The band gap is 1.7 eV for ZnMn₂O₄, 1.15 eV for ZnGeAs₂, 3.25 eV for BaZnSnS₄ and 2.05 eV for RbZnAgS₂.